Values from experiment

Researchers measured Mn2In2O7 (Fd-3m) and found that its Curie-Weiss temperature is 155 K.
Researchers measured CdCr2S4 (Fd-3m, from the magnetic susceptibility, on a single crystal) and found that its Curie-Weiss temperature is 155 K.